Reported measurements

PH3O4 (P212121, 295 K) | lab-measured | unit cell a = 4.512 Å, b = 8.201 Å, c = 13.857 Å, 8.01 Å³ per atom
Ba2ScRuO6 (Fm-3m, powder) | lab-measured | unit cell a = 8.121 Å
C14H14CdCl2N2O (P-1, 293 K) | lab-measured | unit cell a = 8.076 Å, b = 9.357 Å, c = 10.544 Å
BaCu1.3Ga0.7P2 (I4/mmm) | lab-measured | unit cell a = 3.957 Å, c = 13.057 Å
YbRhIn2 (Cmcm) | lab-measured | unit cell a = 4.182 Å, b = 10.24 Å, c = 8.075 Å
As (R-3m, monolayer, buckled honeycomb monolayer) | lab-measured | unit cell a = 3.61 Å
BaH15C6P3O13 (P-1, 293 K) | lab-measured | unit cell 10.31 Å³ per atom
La5Ti5O17 (P21/c, 293 K) | lab-measured | unit cell 12.55 Å³ per atom